Ag₂GeO₃ is a semiconductor. Its band gap is about 1.8 eV. How wide is the band gap in Ag₂ZnSiS₄? It's 3.28 eV. Consider Cs₂Ag₂SnS₄, which has a band gap of 2.72 eV. For Ag₂O, E_g = 1.2 eV. Nb₃Ag is a metallic conductor, and has no band gap. The band gap is 1.23 eV in AgInSe₂, against 0.6 eV in AgTlTe₂. Ag₂CO₃ is a semiconductor with a band gap of 2.5 eV. Take the band gap of Ba₃Sc₂Ag₂Se₂O₅ to be 2.58 eV. AgGaGe₂Se₆ is known to have a band gap of around 2.15 eV.